BaRu4Sb12
Band gap: 0 eV

Ba3NaN
Band gap: 0 eV

BaLa2ZnO5
Band gap: 4.7 eV

BaFe4As12
Band gap: 0 eV